compound	value (lab-measured) [times]
SrPPt3 (P4/nmm, polycrystal): Factor by which the residual resistivity (normal-state resistivity extrapolated to 0 K) of sintered SrPt3P rises when 40% of the Pt is replaced by Pd, relative to the undoped sample	59